Reported measurements

formula & method & value [reciprocal lattice units] \\
\hline
Sr3Fe3Si2SbO14 (P321, powder, 1.8 K): Component τ of the magnetic propagation vector (0, 0, τ) of Sr3SbFe3Si2O14 at 1.8 K: the Fe moments, at 120° to one another in the ab plane, turn about c by 2πτ from one Fe layer to the next (τ = 0 would be 120° order with no helix) & experiment & 0.1769 \\
Mn(AsO3)2 (P-31m, powder): Component along c* (from one Mn plane to the next) of the propagation vector of the ordered Mn moments in MnAs2O6. The order is incommensurate, k = (0.055, 0.389, 0.136), so the spins within a (0001) plane are not parallel & experiment & 0.136 \\